The bandgap in C22H18NPCuI amounts to 2.3 eV.

Take the bandgap of C16H22Br6F2N2Sn to be 2.58 eV.

The bandgap of Cs2HgSe2(H2O)2 is 2.4 eV.

LaH3 and Cu2PHO5 have bandgaps of 1.87 and 3.2 eV, respectively.

C14H8S2 ($E_g$ = 3.25 eV) is a wide-gap material.

Another example is Mg2CoH5, with a bandgap of 2.0 eV.

Take the bandgap of Ca5Bi2(NH)2 to be 0.94 eV.

H2 is known to have a bandgap of 15.0 eV.

Ba1.812H2.618Br has a bandgap of 3.1 eV.